Bi2O3 (α) has a wider bandgap (2.85 eV) than U3Bi4Ni3 (0.1 eV).